Eg(diarsenic trioxide (As2O3)) = 4.0 eV. The accepted value for the energy gap of InAs0.76P0.24 is approximately 0.61 eV. Scandium arsenide (ScAs) is a metal (Eg = 0 eV). GaAs0.5Sb0.5's energy gap is approximately 0.81 eV. With an energy gap of 1.9 eV, YZnAsO is a semiconductor. Another example is OsAs2, with an energy gap of 0.9 eV.